| Compound | E_g (eV) |
|---|---|
| AgAlO₂ | 2.95 |
| AgBi₂ | 0 |
| YbAgGe | 0 |
| Cs1.96K0.04AgBiBr6 | 1.75 |
| Cu0.75Ag0.2InTe2 | 0.93 |
| AgNb0.35Ta0.65O3 | 3.0 |